silicon diphosphide
Band gap: 2.0 eV

Cu₆Si₆O₂₄H₁₂
Band gap: 3.8 eV

Ag₂BaSiS₄
Band gap: 2.2 eV

Al₂SiO₅
Band gap: 9.4 eV

Si0.096Ge0.882Sn0.022
Band gap: 0.74 eV

Ge0.8Si0.2
Band gap: 0.86 eV

Mg2Ge0.2Si0.8
Band gap: 0.79 eV

PrAu₂Si₂
Band gap: 0 eV

praseodymium disilicide
Band gap: 0 eV

LSO (Lu₂SiO₅)
Band gap: 6.6 eV